Laboratory data

[measured] C10N3Cl5 (P2/c, 100 K): unit cell = 15.38 Å³ per atom
[measured] Dy4Ti(SeO)4 (C2/m, powder, 295 K): unit cell = a = 15.596 Å, c = 9.589 Å